Table 3. Gap of some solids
Material	Eg (eV)
CuAl	0
CuIn5S8	1.3